UAlRh has no band gap: it is a metal.

UIr3 is a metallic conductor, and has no band gap.

The band gap of FeGa5U is 0 eV, as it is metallic.

The band gap of UFe4P12 is around 0.05 eV.

UGe3 is a metal, with no band gap.

UNi2Ge2 is metallic, so its band gap is 0 eV.